| composition | value [Te fraction of anion sites], measured |
|---|---|
| CdS (P63mc, film, 898 K): Solubility limit of Te on the S sites of CdS at 625 C, as the largest Te fraction x in single-phase S-rich CdS1-xTex | 0.1 |